{"formula": "MnPSe3 (R-3, rhombohedral van der Waals layered, optical absorption)", "source": "experimental", "band gap [eV]": 2.27}